The conduction band of Ga0.4In1.6Se3 lies 2.04 eV above its valence band. For Ga0.995B0.005Se, $E_g$ = 1.96 eV. Nb3Se5Cl7 is a semiconductor with a band gap of 1.49 eV. Zn0.9Mn0.1Ga2Se4 possesses a band gap of 2.34 eV. CsHgGdSe3 is a semiconductor with a band gap of approximately 2.54 eV. It takes 0.28 eV to lift an electron across the band gap of Pb0.975Na0.025Se0.5S0.25Te0.25. $E_g$(mercury gallium selenide (HgGa2Se4)) = 1.95 eV. Rb2CdP2Se6's band gap is 2.58 eV. Hg3AsSe4I and CsCdDySe3 have band gaps of 2.13 and 2.57 eV, respectively.